Laboratory data

BN (P63/mmc, along c, 295 K) | measured | thermal conductivity of the isotopically enriched crystal 3.5 W/(m K)
Ge (Fd-3m, 300 K) | measured | thermal conductivity of the isotopically enriched crystal 70 W/(m K)